| Crystal | $E_g$ (eV) |
|---|---|
| Ba₂Si₅N₈ | 4.43 |
| BaCu2Ge0.3Sn0.7Se4 | 1.57 |
| Ba₂BiInS₅ | 1.55 |
| Ba₂DySbO₆ | 4.52 |